Yb2S3 is characterized by a forbidden gap of 2.38 eV.

YbFe4Sb12 has a forbidden gap of 0 eV. It is a metal.

YbFeO3 has a 2.1 eV forbidden gap.

YbSe's forbidden gap is around 1.35 eV.

What is the forbidden gap of YbMnO3? It is 1.35 eV.

What is the forbidden gap of Y2Cl3? It is 1.14 eV.

Y2C2Cl2 has no forbidden gap: it is a metal.

LaY is a metal, with no forbidden gap.

Cs2NaY0.997Ce0.003Br6 is characterized by a forbidden gap of around 6.16 eV.

For YB2, the forbidden gap is zero.